Laboratory data

- Ta (Im-3m, polycrystal): Maximum solid solubility of Mn in bcc Ta (a solubility limit, not an energy): the highest Mn content measured in the Ta-rich bcc phase coexisting with the TaMn2 Laves phase, in an arc-melted, as-cast Ta50Mn50 alloy: value (lab-measured) 21.3 at% Mn